Cs2Te
Bandgap: 3.3 eV

Cs2In2Cl6
Bandgap: 3.0 eV

CsGaSnS4
Bandgap: 3.02 eV

BaCsFe4As4
Bandgap: 0 eV

CsCdBr3
Bandgap: 4.1 eV

CsSnIBr2
Bandgap: 1.65 eV

CsZnLaTe3
Bandgap: 2.12 eV

Cs2HgSn3S8
Bandgap: 2.72 eV

Cs
Bandgap: 0 eV

CsSc(SeO3)2
Bandgap: 5.2 eV